The bandgap is 2.28 eV in Cu0.665Ga0.635Ge0.36S2, against 1.23 eV in copper gallium telluride. Y3GaS6 is a semiconductor with a bandgap of around 2.88 eV. For Ga0.2In1.8Se3, the bandgap is 1.98 eV.